Gap
- AgBiO3: 0.87 eV
- NiO: 3.85 eV